LiGaGe2Se6 is a semiconductor whose gap is 2.64 eV.

For La3LuSe6, E_g = 1.26 eV.

With a gap of about 1.8 eV, Se (hexagonal) is a semiconductor.

Pd4Se is a metal, with no gap.

What is the gap of CdGa2S2Se2? It is 2.67 eV.

AgAsSe2 has a 0.9 eV gap.